The energy gap of Lu(FeGe)₂ is 0 eV, as it is metallic.

Eg(Cu₂GeS₃) = 1.59 eV.

For HfGe₂, the energy gap is zero.

Ge0.914Sn0.086 exhibits an energy gap of 0.59 eV.